| Material | Band gap (eV) |
|---|---|
| Sr2SiS4 | 4.35 |
| RbTaGeS5 | 1.92 |
| BaPrCuS3 | 2.1 |
| HfS1.2Se0.8 | 1.66 |
| osmium disulfide | 2.0 |
| silver thioaluminate | 3.13 |
| Dy4GaSbS9 | 2.58 |
| RuS1.92 | 1.29 |
| ditin trisulfide | 1.1 |
| Sr3Sc2Cu2S2O5 | 3.14 |